Values from experiment

compound	plasma energy (lab-measured) [eV]
UAl3Pd2 (P6/mmm)	5.46
RhSi (P213)	1.39
ZrB12 (Fm-3m, at 25 K, by infrared reflectivity and ellipsometry, on a single crystal)	5.5
TiN (Fm-3m, film, 295 K)	7.07
TiSe2 (P-3m1, in the basal plane, 300 K)	0.992
LaFePO (P4/nmm, in the basal plane, from the optical conductivity, on a single crystal)	1.85
NbSe2 (P63/mmc, in the basal plane, from the integrated optical conductivity, on a single crystal)	2.71
SrRuO3 (Pnma, film)	3.41